How wide is the bandgap in Na2Ga2SiS6? It's approximately 3.93 eV.

The bandgap in TlFeTe2 amounts to about 0.42 eV.

LaFe4As12 is a metal, with no bandgap.

Consider K2FeGe3Se8, which has a bandgap of approximately 1.95 eV.

CaFeOS (E_g = 1.43 eV) is a semiconductor.

KFeS2 is a narrow-gap material whose bandgap is approximately 0.35 eV.